The bandgap is 2.5 eV for CsTl0.84Cl3, 2.35 eV for Tl₄PbI₆, 2.0 eV for Tl₂Ge₂Se₅, 1.44 eV for Tl₂SnS₃, 0.86 eV for TlInTe₂, 2.14 eV for TlSn₂I₅, 0 eV for Hg₅Tl₇, 2.4 eV for CdTm₂S₄, 0 eV for TmNi₂B₂C and 0.09 eV for TmSbPd.